Table 5. Bandgap of some solids
Material	E_g (eV)
Lu0.5Tm0.5VO4	3.66
Na3VS4	2.1
TmV2BiO8	2.61
V5Ge3	0
Lu0.5Tb0.5VO4	3.0
Ga5V2	0